iron arsenide sulfide
Forbidden gap: 0.78 eV

BaFe1.79Se3
Forbidden gap: 0.3 eV

FeSi4P4
Forbidden gap: 1.18 eV

strontium iron niobate (Sr2FeNbO6)
Forbidden gap: 2.06 eV